CoGa2O4 has a gap of about 3.55 eV. LaCoGe3 has no gap: it is a metal. What is the gap of CoGa3? It has none, as it is a metal. KCo2As2 is a metal (Eg = 0 eV).